Zr0.2Ti0.8S3 (Eg = 1.19 eV) is a semiconductor.

OV3Zr3 has no bandgap: it is a metal.

Zr3Bi is metallic, so its bandgap is 0 eV.

Another example is ZrSiO4, with a bandgap of approximately 6.5 eV.

ZrGe is a metal, with no bandgap.

What is the bandgap of RhZr2? It has none, as it is a metal.

With a bandgap of 1.6 eV, Zr3N4 (I-43d) is a semiconductor.

ZrRhSi has no bandgap: it is a metal.

Zr3Ir is metallic, so its bandgap is 0 eV.

ZrRuSi is a metal, with no bandgap.